Forbidden gap
- Cs3AuP2Se8: 2.24 eV
- ZnLa2Se4: 1.86 eV
- LiGaSe2: 3.57 eV
- Gd2SnSe5: 1.7 eV
- LaFS0.25Se0.75: 2.28 eV
- Al0.28In1.72Se3: 2.0 eV
- CuInGeSe4: 1.26 eV
- PtBiSe: 0 eV
- Tl2Hg3Se4: 1.57 eV
- WSe2: 1.2 eV